With a band gap of 1.87 eV, Nd4Se3O4 is a semiconductor. The conduction band of CsHgGdSe3 lies about 2.54 eV above its valence band. What is the band gap of Tl2Sn(AsSe3)2? It is approximately 1.08 eV. Cs2MnP2Se6 has a band gap of 2.19 eV. It takes about 3.12 eV to lift an electron across the band gap of Ag2ZrF2(SeO3)2. ThAsSe has a band gap of 0 eV. It is a metal. For GaSe0.7Te0.3, Eg = 1.79 eV. Take the band gap of Cd4SiSe6 to be approximately 1.95 eV. The band gap in lead(II) selenite amounts to about 3.17 eV. CuBi(PSe3)2 is a semiconductor with a band gap of approximately 1.2 eV.